Band gap
- trisilicon tetranitride (Si3N4): 5.05 eV
- LaIr2Si2: 0 eV